Cu2GeS1.2Se1.8 is characterized by an energy gap of about 1.26 eV. The conduction band of EuCdGeS4 lies 2.5 eV above its valence band. For Sn3Se5S, E_g = 1.41 eV. Pb3P2S8 possesses an energy gap of 2.4 eV. Mn2Ga2S5 is a semiconductor whose energy gap is about 1.58 eV. The energy gap of Zn2In2S5 is about 2.62 eV.